Some typical values of the band gap are 0 eV for BaPb0.75Bi0.25O3, 2.86 eV for CsPbBr0.3Cl2.7, 0 eV for Pb₃Yb, 2.14 eV for lead(II,IV) oxide, 0.28 eV for Pb0.94Ge0.06Se and 0.24 eV for Pb0.97Sn0.03Se.